Table 3. Band gap of some solids
Material	$E_g$ (eV)
TlSbP2S6	2.34
thallium(I) bromide	2.68
Tl4Sn5S12	1.51
thallic oxide	1.4
thallium indium telluride (TlInTe2)	0.86
Tl5Te3	0